Reported measurements

## SrCuO2 (Cmcm): Solubility of Ca on the Sr site: the highest x at which Sr1-xCaxCuO2 formed as a single orthorhombic phase at 1000 °C and ambient pressure (samples with x = 0.5 to 0.65 were mixed-phase)
Measured results
value: 0.45 Ca fraction of Sr sites